What is the band gap of BaCu13? It has none, as it is a metal.

Consider Nb8Cu2O21, which has a band gap of around 1.65 eV.

What is the band gap of Cu7GeSe5I? It is 1.37 eV.

Cu3PSe4 (E_g = 1.35 eV) is a semiconductor.